Table 6. Band-gap energy of some solids
Material	E_g (eV)
BaZrS3	1.81
CuBaSiTe3	1.65